Bi2GaNbO7's energy gap is about 2.75 eV.

$E_g$(Bi4O7) = 1.82 eV.

Another example is KBiSe2 (alloy), with an energy gap of 0.84 eV.

The energy gap is 3.47 eV in NaBi(WO4)2, against 2.7 eV in Bi2InNbO7.

Lutetium bismuthide (LuBi) has no energy gap: it is a metal.

Take the energy gap of BaFMgBi to be 0.9 eV.

With an energy gap of about 1.8 eV, ZnBi2O6 is a semiconductor.

Ba2BiInS5 is a semiconductor whose energy gap is approximately 1.55 eV.

SrBi2O6 exhibits an energy gap of about 1.93 eV.